It takes 0.53 eV to lift an electron across the bandgap of TaFeSb. Fe3Th7 is a metallic conductor, and has no bandgap. It takes about 0.92 eV to lift an electron across the bandgap of FeTe2. PbFe0.5Nb0.5O3 possesses a bandgap of about 2.67 eV.